Some typical values of the gap are 3.3 eV for Zn3(PS4)2, 1.31 eV for ZnFe4CoO8, 0 eV for YbZnSn, 2.84 eV for Zn5In2S8, 1.86 eV for ZnLa2Se4 and 2.2 eV for zinc rhodate (ZnRh2O4).